With a band gap of approximately 0.2 eV, Bi2Te1.6S1.4 is a narrow-gap material. The band gap of CdSc2S4 is 2.3 eV.